Laboratory data

- Mg2As2H4O9 (P21/c, 296 K): unit cell (measured) 10.29 Å³ per atom
- CeRuPO (P4/nmm, tetragonal ZrCuSiAs type): unit cell (measured) c = 8.259 Å
- MnSi (P213): unit cell (measured) a = 4.556 Å, 11.82 Å³ per atom
- C4H7I2NS2 (Cc, 293 K): unit cell (measured) a = 16.121 Å, b = 5.95 Å, c = 13.105 Å
- Zn0.97Sb0.03O (P63mc, film): unit cell (measured) a = 3.25 Å, c = 5.22 Å
- Gd2TeO2 (I4/mmm, powder): unit cell (measured) a = 3.96 Å, c = 12.547 Å
- H10C4N8O3 (P-1, 113 K): unit cell (measured) 8.51 Å³ per atom
- Na3Al0.475Ga0.475Cr0.05F6 (P21/c): unit cell (measured) a = 5.434 Å, b = 5.622 Å, c = 9.499 Å
- H3NO4 (Pna21): unit cell (measured) a = 6.231 Å, b = 8.644 Å, c = 5.465 Å, 9.20 Å³ per atom
- Eu2CN2Cl2 (C2/m): unit cell (measured) 20.79 Å³ per atom
- Na2WO4(H2O)2 (Pbca, powder, orthorhombic dihydrate, Pbca setting, 295 K): unit cell (measured) a = 8.483 Å, b = 10.595 Å, c = 13.856 Å
- V0.05TaS2 (P63/mmc, doped, 4Hb, 300 K): unit cell (measured) a = 3.32 Å, c = 23.954 Å